Band-gap energy
- CuCrSnSe4: 0.5 eV
- SrZnSiSe4: 1.93 eV
- GeS0.79Se0.21: 1.49 eV
- GaTe0.6Se0.4: 1.78 eV
- KTbSe4: 1.65 eV
- Rb2MnP2Se6: 2.41 eV
- Ga2Se3 (sphalerite): 1.98 eV
- Li5GaSe4: 3.2 eV
- GeS0.46Se0.54: 1.36 eV
- AgGaSe2: 1.8 eV